| Material | Eg (eV) |
|---|---|
| PrSi | 0 |
| Ta3Pt | 0 |
| Rb2PtI6 | 1.33 |
| NbPtGe | 0 |
| LaPt2B2C | 0 |
| LaPt | 0 |